The band gap of PrCrO3 is around 3.2 eV.

PrMo6Se8 has no band gap: it is a metal.

PrFeO3 is known to have a band gap of about 1.99 eV.

PrVO4 (E_g = 3.06 eV) is a wide-gap material.

BaPrCuS3 is a semiconductor whose band gap is 2.1 eV.

For Pm, the band gap is zero.

Pd2ZrAl is metallic, so its band gap is 0 eV.

EuPd2Sb2 is a metal (E_g = 0 eV).

YPd2Pb is metallic, so its band gap is 0 eV.

PdSe2 is a narrow-gap material whose band gap is approximately 0.4 eV.